By experiment, one obtains for Ba2ZnS3 (Pnma) a unit cell of a = 12.05 Å, b = 4.21 Å, c = 12.65 Å, 26.74 Å³ per atom.
By experiment, one obtains for RbMnO4 (Pnma) a unit cell of a = 9.541 Å, b = 5.739 Å, c = 7.636 Å, 17.42 Å³ per atom.